The energy gap of NaHfCuSe₃ is 1.3 eV.

For Na₂H₃C₃N₃O₄, E_g = 5.06 eV.

With an energy gap of 5.95 eV, Cs2NaLa0.995Ce0.005Br6 is an insulator.

Na₂CuSbS₃ has a 1.8 eV energy gap.

Na₈Mn₂(Ge₂Se₆)₂ is characterized by an energy gap of 1.95 eV.

What is the energy gap of sodium antimony disulfide? It is 1.73 eV.

With an energy gap of approximately 3.41 eV, NaLiZnS₂ is a wide-gap material.

Cesium sodium indium chloride (Cs₂NaInCl₆) is characterized by an energy gap of 4.9 eV.

E_g(sodium bromide) = 7.5 eV.

Cu(NCS)₂ is characterized by an energy gap of around 1.3 eV.